Experimental results

formula & method & value [1e-8 Ohm m] \\
\hline
K (Im-3m, 303 K): Electrical resistivity of solid potassium at 303 K under a hydrostatic pressure of 0.98 GPa, down from 7.600e-8 Ohm m at zero pressure & experiment & 2.184 \\